SrLaCuS3
Band gap: 1.86 eV

Ba2Cd2Cu2S5
Band gap: 2.21 eV

CuCr2S4
Band gap: 0 eV

Sr0.95Ti0.995Cu0.005O3
Band gap: 3.3 eV